By experiment, one obtains for La1.2Sr0.5Ba0.3InO4.1 (Pbca, K2NiF4-type layered perovskite, orthorhombic, Pbca setting, 298 K) a unit cell of a = 12.64 Å.

By experiment, one obtains for Mn3Cu0.85Pd0.15N0.91 (Pm-3m, 295 K) a unit cell of a = 3.92 Å.

By experiment, one obtains for CsSnI3 (Pnma, film) a unit cell of a = 8.65 Å.

Measurements on U3Ga5 (Cmcm) yield a unit cell of a = 9.396 Å, b = 7.575 Å, c = 9.387 Å, 20.88 Å³ per atom.

By experiment, one obtains for LaCuSO (P4/nmm) a unit cell of a = 3.994 Å, c = 8.521 Å.

By experiment, one obtains for Zr9Pd11 (I4/m) a unit cell of a = 10.31 Å, c = 6.94 Å.

By experiment, one obtains for BaCr2O4 (Pmmn) a unit cell of a = 5.921 Å, b = 12.286 Å, c = 5.146 Å, 13.37 Å³ per atom.

By experiment, one obtains for SrMn5S6O24 (P-3) a unit cell of a = 14.504 Å, c = 7.519 Å, 12.68 Å³ per atom.

By experiment, one obtains for AgSbPbS3 (P21/c) a unit cell of 23.86 Å³ per atom.

By experiment, one obtains for Ti3Ir (Pm-3n) a unit cell of a = 5.009 Å, 15.71 Å³ per atom.

Measurements on CrSi2 (P6222, hexagonal C40) yield a unit cell of a = 4.432 Å, c = 6.365 Å.

By experiment, one obtains for KNdP4O12 (C2/c) a unit cell of 13.55 Å³ per atom.

Measurements on ZnPH3CO4 (R-3, 296 K) yield a unit cell of a = 15.97 Å, c = 7.783 Å, 9.55 Å³ per atom.

Measurements on SrMnGe2O6 (C2/c, clinopyroxene, monoclinic C2/c) yield a unit cell of a = 10.351 Å, b = 9.42 Å, c = 5.509 Å.

By experiment, one obtains for Cs2TiCl6 (Fm-3m) a unit cell of a = 10.24 Å.

Measurements on FeSi (P213, cubic B20) yield a unit cell of a = 4.495 Å.

By experiment, one obtains for BPH9C6Br3 (P21/c, 143 K) a unit cell of 14.34 Å³ per atom.

Measurements on C6H5O3N (P21, 200 K) yield a unit cell of 9.62 Å³ per atom.

By experiment, one obtains for ZrCd3 (P4/mmm) a unit cell of a = 4.415 Å, c = 4.307 Å, 20.99 Å³ per atom.

Measurements on CsNbS2O9 (Pnma) yield a unit cell of a = 17.55 Å, b = 5.17 Å, c = 8.82 Å, 15.39 Å³ per atom.

By experiment, one obtains for Tm5Pd2In4 (Pbam, powder, 295 K) a unit cell of a = 17.929 Å, b = 7.925 Å, c = 3.581 Å.

Measurements on KrF2 (P42/mnm, 193 K) yield a unit cell of a = 4.585 Å, c = 5.827 Å.

Measurements on LaPd2Si2 (I4/mmm, ThCr2Si2-type tetragonal) yield a unit cell of a = 4.284 Å, c = 9.862 Å.

Measurements on SnS (Pnma, orthorhombic) yield a unit cell of b = 11.192 Å.

By experiment, one obtains for NdO0.5F0.5BiS2 (P4/nmm, powder, tetragonal layered REOBiS2 type, 300 K) a unit cell of a = 4.002 Å, c = 13.417 Å.

By experiment, one obtains for V0.74W0.26PO5 (P4/n) a unit cell of a = 6.098 Å, c = 4.3 Å.

By experiment, one obtains for HoCo4Ga (P6/mmm, 295 K) a unit cell of a = 4.966 Å, c = 4.005 Å.

By experiment, one obtains for KRb2CrF6 (Fm-3m) a unit cell of a = 8.817 Å, 17.14 Å³ per atom.

Measurements on NaMnP (P4/nmm, powder, 15 K) yield a unit cell of c = 6.858 Å.

By experiment, one obtains for Ga2HgS4 (I-4) a unit cell of a = 5.511 Å, c = 10.239 Å.

Measurements on SrLiH3 (Pm-3m, powder, 293 K) yield a unit cell of a = 3.836 Å.

Measurements on ZrMo2 (Fd-3m) yield a unit cell of a = 7.588 Å, 18.20 Å³ per atom.